| Crystal | $E_g$ (eV) |
|---|---|
| Sr2MnGe2O7 | 3.5 |
| Mg2Ge0.4Si0.6 | 0.75 |